Measured properties

V2Zn2O7 (C2/c, powder): Hydrostatic pressure at which alpha-Zn2V2O7 (C2/c) transforms, on compression at room temperature, to a monoclinic phase assigned to C2/m (beta type), taken where the new phase's diffraction peaks become dominant; they first appear at 0.36 GPa | experimental | value 0.66 GPa